The valence and conduction bands of CuBi(WO₄)₂ are separated by about 1.8 eV. The accepted value for the energy gap of Bi2Te1.5S1.5 is 0.2 eV. Bi₂YO₄Cl has an energy gap of 2.5 eV. The energy gap in bismuth telluride amounts to 0.15 eV.